| Compound | $E_g$ (eV) |
|---|---|
| CaLiAu | 0 |
| Rb2LiVO4 | 3.8 |
| LiTa3(Bi2O7)2 | 3.5 |
| Li2ZnGeS4 | 4.07 |
| LiAsSe2 | 1.06 |
| Li3N | 2.2 |